Q: What unit cell has been measured for C10Mn2O10 (C2/c)?
A: c = 14.135 Å.

Q: What unit cell has been measured for LaSi2 (I41/amd)?
A: a = 4.305 Å, c = 13.84 Å.

Task: give the experimental result for Nb2AsB0.2C0.8 (P63/mmc, 293 K).
Answer: unit cell a = 3.328 Å, c = 11.926 Å

Task: give the experimental result for PbC5O5N2H4 (P21/c, 273 K).
Answer: unit cell 10.29 Å³ per atom

Task: give the experimental result for EuPdIn4 (Cmcm).
Answer: unit cell b = 17.032 Å

Q: What unit cell has been measured for CaF2 (Fm-3m, 100 K)?
A: a = 5.451 Å, 13.50 Å³ per atom.

Task: give the experimental result for Ag2ZnGaF7 (Imma, powder).
Answer: unit cell a = 7.303 Å, b = 10.32 Å, c = 7.688 Å

Q: What unit cell has been measured for CoN (F-43m, powder)?
A: a = 4.297 Å.

Task: give the experimental result for TiBrN (Pmmn).
Answer: unit cell a = 3.349 Å, b = 3.927 Å

Q: What unit cell has been measured for CrAs (Pnma, powder)?
A: a = 5.652 Å, b = 3.469 Å, c = 6.208 Å.

Q: What unit cell has been measured for FeTi2S4 (C2/m, powder)?
A: c = 5.949 Å.

Q: What unit cell has been measured for Mn0.4Fe1.6AlB2 (Cmmm)?
A: a = 2.93 Å, b = 11.024 Å, c = 2.884 Å.

Q: What unit cell has been measured for CdNi3N (Pm-3m, powder)?
A: a = 3.848 Å.

Task: give the experimental result for CdH4C2N4Cl2 (P21/c, 298 K).
Answer: unit cell 12.61 Å³ per atom

Q: What unit cell has been measured for ScN (Fm-3m, film)?
A: a = 4.504 Å.

Q: What unit cell has been measured for TeC4N4 (P212121, 173 K)?
A: a = 5.983 Å, b = 7.781 Å, c = 12.932 Å, 16.72 Å³ per atom.

Task: give the experimental result for H6C2SN3O2 (C2/c, 293 K).
Answer: unit cell 10.26 Å³ per atom

Task: give the experimental result for CaBPO5 (P3121, powder).
Answer: unit cell a = 6.684 Å, c = 6.616 Å

Task: give the experimental result for Er(MnSi)2 (I4/mmm).
Answer: unit cell a = 3.896 Å, c = 10.415 Å

Q: What unit cell has been measured for RbCu4S3 (P4/mmm)?
A: a = 3.92 Å, c = 9.41 Å.

Q: What unit cell has been measured for Ba2YbB2ClO6 (P21/m)?
A: 15.70 Å³ per atom.

Q: What unit cell has been measured for Hf5Sn3 (P63/mcm, powder)?
A: a = 8.333 Å, c = 5.694 Å.

Task: give the experimental result for MnCo2Ge (Fm-3m, polycrystal, 295 K).
Answer: unit cell a = 5.76 Å

Q: What unit cell has been measured for FeNiPt2 (P4/mmm)?
A: a = 2.713 Å, c = 3.656 Å.

Q: What unit cell has been measured for KVP2S7 (C2)?
A: 23.32 Å³ per atom.

Task: give the experimental result for NaHO (P21/m).
Answer: unit cell 10.98 Å³ per atom

Task: give the experimental result for CeP2Pt4 (Pnma, 295 K).
Answer: unit cell a = 7.317 Å, b = 4.173 Å, c = 15.421 Å, 16.82 Å³ per atom

Q: What unit cell has been measured for YPt3 (Pm-3m)?
A: a = 4.069 Å, 16.84 Å³ per atom.

Q: What unit cell has been measured for KCaI3 (Cmcm)?
A: a = 4.561 Å, b = 15.086 Å, c = 11.639 Å.

Task: give the experimental result for NdMg2 (Fd-3m, powder, 4 K).
Answer: unit cell a = 8.663 Å

Q: What unit cell has been measured for C9H4Cl6O4 (P21, 173 K)?
A: 15.02 Å³ per atom.

Task: give the experimental result for Bi8Te9 (R-3m).
Answer: unit cell a = 4.41 Å, c = 103 Å